Measured properties

## CsBr (Pm-3m, 4.2 K)
Experimental results
elastic constant C44: 10 GPa

## ZnSe (F-43m, 295 K)
Experimental results
elastic constant C44: 41 GPa

## Fe2NiO4 (Fd-3m)
Experimental results
elastic constant C44: 82 GPa

## CeB6 (Pm-3m)
Experimental results
elastic constant C44: 81 GPa

## Li0.95Mg0.05 (Im-3m, 298 K)
Experimental results
elastic constant C44: 10 GPa

## MgAl2O4 (Fd-3m, cubic spinel, 300 K)
Experimental results
elastic constant C44: 156 GPa

## CdF2 (Fm-3m)
Experimental results
elastic constant C44: 22 GPa

## W (Im-3m, 295 K)
Experimental results
elastic constant C44: 161 GPa